Going from Bi0.3Sb1.7Te3 to LaOBiS2, the gap rises from 0.2 eV to 1.0 eV. What is the gap of CuBi2O4? It is 1.75 eV. Ni3Bi2S2 is a metal (E_g = 0 eV).